Sn3O4 is characterized by a band gap of approximately 2.9 eV.

The band gap in SnC2(SN)2 amounts to 3.37 eV.

The valence and conduction bands of Sn3PO5F are separated by around 3.62 eV.

K2Ag2Sn2S6 is characterized by a band gap of 2.43 eV.